Another example is VO2, with a bandgap of approximately 0.65 eV. LaVO4 is a wide-gap material with a bandgap of about 3.5 eV. VAs is a metallic conductor, and has no bandgap. With a bandgap of approximately 1.7 eV, YVO3 is a semiconductor. How wide is the bandgap in Ba2V2O7? It's around 3.09 eV. For Cu3V2O8, the bandgap is about 2.0 eV. Rb2LiVO4 is a wide-gap material whose bandgap is approximately 3.8 eV. Ti0.9532V0.0468O2 exhibits a bandgap of approximately 3.12 eV. What is the bandgap of V2AlC? It has none, as it is a metal. The bandgap in Cs2LiVO4 amounts to about 3.7 eV.